Li2ZnGeS4 is a wide-gap material. Its band gap is about 4.07 eV.

Co0.6Zn0.4Fe2O4 exhibits a band gap of around 1.32 eV.

What is the band gap of Sr2ZnCu2(SO)2? It is approximately 2.7 eV.

The band gap of CaMg1.42Zn0.58N2 is around 2.8 eV.

Ba2ZnS3 is a wide-gap material with a band gap of about 3.18 eV.

Na6ZnS4 is a wide-gap material with a band gap of about 3.47 eV.

Cd0.9Zn0.1Te is a semiconductor. Its band gap is 1.57 eV.

Consider Sr2ZnSn2OS6, which has a band gap of about 3.52 eV.

V2Zn3O8 is characterized by a band gap of 2.96 eV.

For Zn0.51Ga0.49N0.49O0.51, the band gap is about 2.65 eV.